Forbidden gap
- Bi12TiO20: 3.1 eV
- CoBi3: 0 eV